Band-gap energy
- USb2: 0 eV
- CrSbS3: 0.9 eV
- RuSb2: 0.3 eV
- AgSbS2: 1.72 eV
- EuPd2Sb2: 0 eV
- TiIrSb: 2.4 eV